[measured] CeIrAl4Si2 (P4/mmm, powder, tetragonal KCu4S3 type, 3.2 K): magnetic order = antiferromagnetic
[measured] LiMnAs (P4/nmm, powder, tetragonal, 1.6 K): magnetic order = antiferromagnetic
[measured] NdGa2 (P6/mmm, at low temperature): magnetic order = antiferromagnetic
[measured] CeRu2Ge2 (I4/mmm, of the Ce moments, at 2 K, by magnetisation measurements, on a single crystal, for Ce): magnetic order = ferromagnetic
[measured] LiV(SiO3)2 (C2/c, down to 5 K, by nuclear magnetic resonance, on a powder): magnetic order = antiferromagnetic
[measured] Sm(FeGe)2 (I4/mmm, of the Sm moments, down to 1.8 K, by magnetisation and heat capacity, on a single crystal, for Sm): magnetic order = antiferromagnetic
[measured] GdMnSi (P4/nmm): magnetic order = ferrimagnetic
[measured] TbPtIn (P-62m, at 2 K, by magnetisation and heat capacity, on a single crystal): magnetic order = antiferromagnetic
[measured] Fe23B6 (Fm-3m, by magnetic susceptibility, on grains grown coherently with fcc iron): magnetic order = ferromagnetic
[measured] TbGa (Cmcm, by neutron diffraction, at low temperature): magnetic order = ferromagnetic
[measured] Pt (Fm-3m, at any temperature): magnetic order = none
[measured] TbSiPt (Pnma, at low temperature): magnetic order = antiferromagnetic
[measured] CePd2P2 (I4/mmm, ThCr2Si2-type tetragonal): magnetic order = ferromagnetic
[measured] CaFe2O4 (Pnma, in two patterns that coexist, by neutron diffraction, on a single crystal): magnetic order = antiferromagnetic
[measured] La2Mn2Se2O3 (I4/mmm, in a G-type pattern, at 6 K, by neutron powder diffraction): magnetic order = antiferromagnetic
[measured] Lu2Ni12P7 (P-6, down to 2 K, by SQUID magnetometry): magnetic order = none
[measured] UIrGe (Pnma, orthorhombic TiNiSi-type): magnetic order = antiferromagnetic
[measured] Rb3Mn2Cl7 (I4/mmm, each moment antiparallel to its five nearest neighbours, by neutron diffraction, on a single crystal): magnetic order = antiferromagnetic
[measured] YbIn5Co (P4/mmm, by magnetic susceptibility, on a single crystal): magnetic order = none
[measured] LaCrSb3 (Pbcm, canted, with 36° between neighbouring spins, at 10 K, by neutron diffraction, on a single crystal): magnetic order = ferromagnetic
[measured] Ce6In5Pd12 (P63/mcm): magnetic order = antiferromagnetic
[measured] VSe2 (P-3m1): magnetic order = none
[measured] FeAs2 (Pnnm, from the magnetic susceptibility, on a single crystal): magnetic order = none
[measured] RuO2 (P42/mnm, down to 1.5 K, by neutron diffraction and muon spectroscopy, on single crystals and a powder): magnetic order = none
[measured] PtSnTb (P-62m, down to 1.8 K, from magnetisation and heat capacity, on a polycrystal): magnetic order = antiferromagnetic
[measured] CsFe2Se3 (Cmcm, in stripes, ferromagnetic along rungs and antiferromagnetic along legs, at low temperature): magnetic order = antiferromagnetic
[measured] Mn4Ta2O9 (P-3c1, powder, trigonal corundum-derived, 1 K): magnetic order = antiferromagnetic
[measured] CeSb2 (Cmce, down to 2 K, by neutron diffraction, on a single crystal): magnetic order = antiferromagnetic
[measured] Er2Pd2Pb (P4/mbm): magnetic order = antiferromagnetic
[measured] YbNiSn (Pnma, of the Yb moments, with canted moments, at low temperature, for Yb): magnetic order = ferromagnetic
[measured] DyGa4Ti2 (I4/mmm, of the Dy moments, by neutron diffraction, for Dy): magnetic order = ferromagnetic
[measured] As2CuU (P4/nmm, by magnetic measurements, on a single crystal, at low temperature): magnetic order = ferromagnetic